Experimental results

Experiment gives Cu0.85Fe0.15O (C2/c, doped, monoclinic tenorite, UV-visible transmittance, 300 K) a band gap of 2.31 eV.